| Material | E_g (eV) |
|---|---|
| ZrSiO4 | 6.5 |
| BaZrO3 | 5.3 |
| ZrRuAs | 0 |
| ZrSSe | 1.46 |
| ZrSi2 | 0 |
| KZrCuS3 | 1.4 |